Another example is NaSbSe2, with a band gap of 1.3 eV.

Take the band gap of NaAsS2 to be 2.23 eV.